By experiment, one obtains for Ca2FeReO6 (P21/c, polycrystal, 4 K) a saturation moment per atom of 0.31 μB. Measurements on FeMnVGa (Fm-3m, disordered L2_1-type Heusler, Fe/Mn mixed 50:50, 5 K) yield a saturation moment per atom of 0.23 μB. Measurements on MnSi0.5Ge0.5 (P213, B20 cubic chiral) yield a saturation moment per atom of 0.5 μB. By experiment, one obtains for YCo3.5Cu0.5B (P6/mmm, 4.2 K) a saturation moment per atom of 0.29 μB. By experiment, one obtains for Co2Fe0.5Cr0.5Si (Fm-3m, cubic L2_1 Heusler, 5 K) a saturation moment per atom of 1.1 μB. Measurements on Fe0.79Mn0.21Al0.5B (Cmmm, 5 K) yield a saturation moment per atom of 0.37 μB. By experiment, one obtains for CoFeCrAl (Pm-3m) a saturation moment per atom of 0.5 μB. Measurements on Mn2Sb (P4/nmm) yield a saturation moment per atom of 0.58 μB. By experiment, one obtains for Mn0.88Ni2.01Sb (Fm-3m, 5 K) a saturation moment per atom of 0.92 μB. Measurements on Mn2.07Co1.04Ga (F-43m, 2 K) yield a saturation moment per atom of 0.5 μB. By experiment, one obtains for Mn5SiB2 (I4/mcm, polycrystal, 5 K) a saturation moment per atom of 0.77 μB. Measurements on Ho2Co12As7 (P63/m, powder, 1.8 K) yield a saturation moment per atom of 1 μB. By experiment, one obtains for NaGdGeO4 (Pnma, polycrystal, 0.4 K) a saturation moment per atom of 1 μB. By experiment, one obtains for La0.7Pb0.3MnO3 (R-3c) a saturation moment per atom of 0.64 μB. Measurements on Ga2.83Ge0.17Fe (P42/mnm) yield a saturation moment per atom of 0.022 μB. By experiment, one obtains for Fe1.5Mn0.5CrAl (Fm-3m, 2 K) a saturation moment per atom of 0.22 μB. Measurements on EuAl3Si (I4/mmm, BaAl4-type tetragonal, Al/Si disordered on 4e, 2 K) yield a saturation moment per atom of 1.4 μB. By experiment, one obtains for HfCo2Sn (Fm-3m, polycrystal) a saturation moment per atom of 0.5 μB. Measurements on Ni (Fm-3m) yield a saturation moment per atom of 0.6 μB. Measurements on AgCrSe2 (R3m, hexagonal delafossite-type, polar R3m) yield a saturation moment per atom of 0.7 μB. By experiment, one obtains for Sr0.4Ba0.6FeO3 (Pm-3m) a saturation moment per atom of 0.7 μB.